When PuRh3 (Pm-3m, down to 2 K, by magnetic susceptibility) is measured, the magnetic order is antiferromagnetic.

When NdPt (Cmcm, at 4.2 K, by neutron diffraction, on a polycrystal) is measured, the magnetic order is ferromagnetic.

When Dy2BaNiO5 (Immm, powder, orthorhombic Immm spin-chain nickelate) is measured, the magnetic order is antiferromagnetic.

Researchers measured Tm2V2O7 (Fd-3m, of the V moments, for V) and found that its magnetic order is ferromagnetic.

Researchers measured CoSi2 (Fm-3m, down to 2 K, by SQUID magnetometry, on a polycrystal) and found that its magnetic order is none.

When NdFeAsO (Cmme, powder, orthorhombic 1111-type (ZrCuSiAs-derived), 1.65 K) is measured, the magnetic order is antiferromagnetic.

When BaRuO3 (R-3m, from the magnetic susceptibility) is measured, the magnetic order is none.

When CDy2Fe2Si2 (C2/m, of the Dy moments, down to 1.5 K, by neutron diffraction, on a powder, for Dy) is measured, the magnetic order is antiferromagnetic.

When BaNi2As2O8 (R-3, rhombohedral honeycomb layered) is measured, the magnetic order is antiferromagnetic.

When Ba3NdRu2O9 (C2/c, of the Nd moments, at 10 K, by neutron diffraction, on a powder, for Nd) is measured, the magnetic order is ferromagnetic.

Researchers measured CoFe2O4 (Fd-3m, powder, cubic spinel, 300 K) and found that its magnetic order is ferrimagnetic.

When KCr3O8 (C2/m, by magnetic susceptibility) is measured, the magnetic order is antiferromagnetic.

When Fe3Sn (P63/mmc, at 2 K, by magnetometry, on a single crystal) is measured, the magnetic order is ferromagnetic.

Researchers measured LaNiO3 (R-3c, down to 4 K, by beta-detected NMR, on a single crystal) and found that its magnetic order is none.